Ba3Zr2S7
Band gap: 1.28 eV

BaZr0.999Bi0.001O3
Band gap: 4.9 eV